How wide is the bandgap in CsI3? It's about 1.79 eV.

Bi4BrI3O4 exhibits a bandgap of 1.78 eV.

The bandgap of TlI is approximately 2.8 eV.

Take the bandgap of BiI to be around 0.14 eV.

ZnI2's bandgap is approximately 4.75 eV.

Take the bandgap of Hg3S2I2 to be about 2.25 eV.